tantalum(V) oxide
Gap: 4.0 eV

tantalum dioxide fluoride
Gap: 4.1 eV

YTaN2O
Gap: 2.1 eV

CsTaWO6
Gap: 3.5 eV